Band-gap energy
- Cs2Sn0.5Ti0.5Br6: 1.82 eV
- CsIO2F2: 4.5 eV
- Cs3Sb0.96Bi1.04Cl9: 2.83 eV
- Cs2HgSe2(H2O)2: 2.4 eV
- CsInSe2: 2.81 eV
- Cs2Hg6S7: 1.63 eV
- caesium bromide (CsBr): 7.3 eV
- tetracesium lead hexabromide (Cs4PbBr6): 3.9 eV
- CsTaWO6: 3.5 eV
- Cs2SnI5.28Cl0.72: 1.38 eV